Plutonium beryllide has a gap of 0 eV. It is a metal.

The gap of PuRu₂ is 0 eV, as it is metallic.

Pu₃S₄ has a gap of about 0.5 eV.

CaPtIn₂ has a gap of 0 eV. It is a metal.

What is the gap of Cu₃Pt? It has none, as it is a metal.

For PtTl₂, the gap is zero.

What is the gap of Nb₅OPt₃? It has none, as it is a metal.

LaPt is a metallic conductor, and has no gap.

CePt₂Si₂ is a metal ($E_g$ = 0 eV).

The gap of PtSn₄ is 0 eV, as it is metallic.